Reported measurements

In the laboratory, BaS (Fm-3m, powder) shows a bulk modulus of 39.42 GPa. According to lab measurements, BaSi2 (Pnma) has a bulk modulus of 27.9 GPa.